Band gap
- yttrium tetraboride (YB₄): 0 eV
- KBe₂BO₃F₂: 8.43 eV
- Y₃Os₈B₆: 0 eV
- dinickel boride: 0 eV
- strontium hexaboride: 1.0 eV
- LaRh₃B: 0 eV
- (K₃I)SmB₁₂(GaS₄)₃: 2.35 eV
- barium borate: 6.2 eV
- ThPd₂B₂C: 0 eV
- K₃Ta₃B₂O₁₂: 4.0 eV